Cs2SnI0.43Cl5.57
Band gap: 3.32 eV

CsTaN2
Band gap: 2.2 eV

Cs2Ga2Se5
Band gap: 2.08 eV

CsPb2Cl0.93Br4.07
Band gap: 3.88 eV

Cs2WO1.3Cl4.7
Band gap: 1.35 eV

Cs2AgSbBr6
Band gap: 1.64 eV